[lab-measured] UBi2 (P4/nmm): effective paramagnetic moment = 3.4 μB
[lab-measured] NdTaO4 (C2/c, fitted from 50 to 300 K, from a Curie–Weiss fit, on a polycrystal): effective paramagnetic moment = 3.63 μB
[lab-measured] CeCuGa3 (I4mm, fitted with a constant term, fitted from 100 to 300 K, from the magnetic susceptibility, on a polycrystal): effective paramagnetic moment = 2.37 μB
[lab-measured] CeMg12 (I4/mmm, in the basal plane, fitted from 100 to 300 K, from a Curie–Weiss fit, on a single crystal): effective paramagnetic moment = 2.44 μB
[lab-measured] NpO2 (Fm-3m, roughly): effective paramagnetic moment = 2.95 μB
[lab-measured] Tm3Cu4Sn4 (C2/m, fitted above 100 K, from the magnetic susceptibility, on a polycrystal): effective paramagnetic moment = 7.44 μB
[lab-measured] HoPd3S4 (Pm-3n, from the magnetic susceptibility, on a polycrystal): effective paramagnetic moment = 10.5 μB
[lab-measured] ErAl2Ge2 (P-3m1, along c, from a modified Curie–Weiss fit, on a single crystal): effective paramagnetic moment = 9.31 μB